ZnSc2Se4 is known to have a band gap of around 1.35 eV. Sc is a metal (E_g = 0 eV).